The accepted value for the energy gap of CuAl0.75Ga0.25O2 is about 3.17 eV. Another example is Si₃(BiO₃)₄, with an energy gap of 4.35 eV. CsSc(SeO₃)₂ is an insulator whose energy gap is approximately 5.2 eV. What is the energy gap of Mn(SbO₂)₂? It is 2.65 eV. Ba₂CoO₂Ag₂Se₂ possesses an energy gap of 1.49 eV. The valence and conduction bands of Sr₂ZnO₂Cl₂ are separated by 3.66 eV. SnI₂(O₃F)₂ is known to have an energy gap of 4.08 eV. The conduction band of Tl₂O₃ lies approximately 1.4 eV above its valence band. Consider LaVO₄, which has an energy gap of 3.5 eV. Another example is Eu₄O₄Se₃, with an energy gap of 1.26 eV.